Experimental results

Task: give the experimental result for Cs2TeH6O10 (P21/c).
Answer: unit cell 14.70 Å³ per atom